palladium disulfide
Bandgap: 0.7 eV

TaCuS₃
Bandgap: 1.24 eV

beryllium monosulfide (BeS)
Bandgap: 5.5 eV

LiCu₃TiS₄
Bandgap: 2.23 eV